How wide is the band gap in Sr2CuO3? It's 1.5 eV. CuCrSnSe4 is a semiconductor with a band gap of about 0.5 eV. The band gap of LaCuSb2 is 0 eV, as it is metallic. What is the band gap of CuGa0.3Al0.7O2? It is 2.1 eV. Cu2SiS3's band gap is 2.56 eV. Sr2InO3CuSe (E_g = 1.88 eV) is a semiconductor.